SbSeI is known to have a bandgap of 1.7 eV. RbSb's bandgap is about 0.88 eV. Take the bandgap of Cs(SbS2)2 to be approximately 2.05 eV. IrSb2 possesses a bandgap of 0.98 eV. Going from Cs3Sb2I9 to KSbP2S6, the bandgap rises from 2.04 eV to 2.9 eV. The bandgap in CdSb amounts to 0.45 eV. How wide is the bandgap in Gd2FeSbO7? It's around 2.15 eV. La2Sb has a bandgap of 0 eV. It is a metal. Pb10Ag3Sb11S28 is a semiconductor with a bandgap of 1.39 eV.